Another example is MnP₄ (C2/c), with a bandgap of about 0.28 eV. Zinc silicon phosphide is a semiconductor with a bandgap of 2.1 eV. BaTi(PO₄)₂ has a 3.8 eV bandgap. Silicon diphosphide exhibits a bandgap of around 2.0 eV. Take the bandgap of lithium zinc phosphide to be 2.04 eV. Magnesium silicon phosphide has a bandgap of 2.03 eV. Another example is silicon monophosphide (SiP), with a bandgap of approximately 1.71 eV. Mo₄P₃ is a metal ($E_g$ = 0 eV). As0.7P0.3 is a narrow-gap material with a bandgap of 0.28 eV. What is the bandgap of LaFePO? It has none, as it is a metal.